BaSn3 is a metal, with no band gap. It takes 0.76 eV to lift an electron across the band gap of SnSe0.9Te0.1. What is the band gap of Pd3Sn2? It has none, as it is a metal. Cu3NaSn2O6 is a semiconductor with a band gap of 2.2 eV.